Another example is LiTaO3, with a band gap of 4.7 eV. The conduction band of PbBi2Nb2O9 lies 2.88 eV above its valence band. Another example is LaGdCuO4, with a band gap of around 1.8 eV. MoO3's band gap is approximately 3.0 eV. With a band gap of approximately 1.2 eV, GdMnO3 is a semiconductor. For YVO3, the band gap is approximately 1.7 eV. How wide is the band gap in SrAl12O19? It's 7.6 eV. La2CoIrO6 is a narrow-gap material with a band gap of 0.26 eV. Sr2V2Se3O13 exhibits a band gap of 2.96 eV. NaEr(MoO4)2 is known to have a band gap of 3.69 eV.